GdPdBi and TbV2BiO8 have band gaps of 0.08 and 2.62 eV, respectively.

Take the band gap of TlBiS2 to be approximately 0.4 eV.

Going from HgBi2S4 to NaBiO3, the band gap rises from 1.41 eV to 2.6 eV.

Cs3Bi1.34Sb0.66Br9 is a semiconductor whose band gap is 2.49 eV.

For Ba2LaBiO6, $E_g$ = 1.6 eV.

LaBi2ClO4 is a semiconductor with a band gap of about 2.79 eV.

The valence and conduction bands of EuV2BiO8 are separated by around 2.64 eV.

CsBi2 is a metallic conductor, and has no band gap.